Some typical values of the gap are 0 eV for LaSi and 0 eV for La7Pd3.